PbSbO2Br's band gap is 2.67 eV. Rb3Bi2Br9 is characterized by a band gap of about 2.62 eV.